Some typical values of the forbidden gap are 1.9 eV for PbO (tetragonal), 1.7 eV for plumbic oxide, 2.5 eV for Pb2.2Sn0.8O4, 0 eV for SrPb3, 1.7 eV for barium orthoplumbate (Ba2PbO4) and 4.96 eV for Mg3Pb3TeP2O14.